What is the band gap of EuPt₄Ge₁₂? It has none, as it is a metal.

The band gap of EuFBiS₂ is 0 eV, as it is metallic.

Cu₂EuGeS₄ is known to have a band gap of approximately 2.32 eV.

For EuRu₄Sb₁₂, the band gap is zero.

What is the band gap of Eu(MgBi)₂? It is around 0.3 eV.

The valence and conduction bands of K₂EuSiSe₅ are separated by 2.0 eV.

EuMn₂P₂ is a semiconductor with a band gap of 0.68 eV.

For EuNi₂P₂, the band gap is zero.

$E_g$(Eu(ZnAs)₂) = 1.12 eV.

Europium sulphide (EuS) is a semiconductor whose band gap is about 1.65 eV.